Consider Ag₃CuS₂, which has a forbidden gap of about 1.05 eV.

With a forbidden gap of 3.0 eV, AgNb0.35Ta0.65O3 is a semiconductor.